The band gap is 2.22 eV for Hg3Se2Br2, 1.84 eV for K2EuGeSe5, 4.39 eV for Cd3Se3O10, 0.12 eV for GaNb4Se8, 0.84 eV for CdTl2Se4, 2.39 eV for KAgPSe3, 1.4 eV for AgGa0.5In0.5Se2, 2.5 eV for LaS1.86Se0.14, 1.9 eV for SnS1.6Se0.4 and 2.64 eV for BaGa4Se7.